For terbium orthochromite (TbCrO₃), $E_g$ = 3.27 eV. Zn0.24Ga0.76N0.76O0.24 is a semiconductor with a band gap of around 2.78 eV. What is the band gap of La₄Se₃O₄? It is about 1.89 eV. Samarium ferrite is characterized by a band gap of 2.06 eV. It takes 3.8 eV to lift an electron across the band gap of Sr₂GaNbO₆. The band gap in Ba₃Sc₂Cu₂S₂O₅ amounts to about 3.27 eV.